Table 1. Band-gap energy of some solids
Material	$E_g$ (eV)
HfO2	5.8
GaTaO4	4.61